K0.8Ti1.73Li0.27O4 possesses a band gap of around 3.79 eV. For Ti0.9688V0.0312O2, the band gap is 3.22 eV. Ti0.25Zr0.75 has a band gap of 0 eV. It is a metal. Barium titanate has a band gap of about 3.22 eV. CBTi is known to have a band gap of approximately 3.36 eV. Another example is PbHg3Ti4O12, with a band gap of around 2.12 eV.